It takes approximately 1.65 eV to lift an electron across the band gap of Nb₈Cu₂O₂₁.

Hexavanadium tridecaoxide possesses a band gap of 0.12 eV.